Fe2O3 has a 2.2 eV gap. The accepted value for the gap of SmFeO3 is approximately 2.06 eV. FeP4 is a narrow-gap material whose gap is around 0.32 eV. The valence and conduction bands of GeFe2O4 are separated by approximately 2.3 eV. The conduction band of NaIn0.9Fe0.1O2 lies around 2.8 eV above its valence band. Consider BiFeWO6, which has a gap of approximately 2.35 eV. The gap of Fe3Al is 0 eV, as it is metallic. It takes around 0.9 eV to lift an electron across the gap of FeSe2. For FeTi, the gap is zero. For FeAsSe, the gap is 0.6 eV.